Table 5. Energy gap of some solids
Material	$E_g$ (eV)
LaInPt	0
AlPt	0
BaPt2Sb2	0
PtNb	0
Li2Pt3B	0
BiPt	0
LaPt3P	0
U2Pt2In	0
GdPt3Si	0
PtTi3	0